| Crystal | E_g (eV) |
|---|---|
| LaPt3P | 0 |
| Pb2P2Se6 | 1.88 |
| EuNi2P4 | 0 |
| CdSnP2 | 1.17 |